Values from experiment

CaF2 (Fm-3m, 295 K) | experimental | electronic permittivity 2
GaN (P63mc, film, wurtzite, along c, 300 K) | experimental | electronic permittivity 5.3
AlN (F-43m, film) | experimental | electronic permittivity 4.2
AlAs (F-43m) | experimental | electronic permittivity 8.2
RbPbI3 (Pnma, film) | experimental | electronic permittivity 4.8
LiF (Fm-3m) | experimental | electronic permittivity 1.9
MnF2 (P42/mnm, rutile, along c) | experimental | electronic permittivity 2.2
RbI (Fm-3m) | experimental | electronic permittivity 2.6